Cu0.55Ag0.4InTe2
Band-gap energy: 0.89 eV

Cu2CdSnS4
Band-gap energy: 1.38 eV

Sr2CuO3
Band-gap energy: 1.5 eV

CuYO2
Band-gap energy: 3.5 eV

CuPbAsS3
Band-gap energy: 1.33 eV

CuPb13Sb7S24
Band-gap energy: 1.44 eV

U3Cu3Sn4
Band-gap energy: 0 eV

CuGa3S5
Band-gap energy: 2.4 eV

Cu6Si6O18
Band-gap energy: 3.52 eV

CuGa0.25In0.75Se2
Band-gap energy: 1.13 eV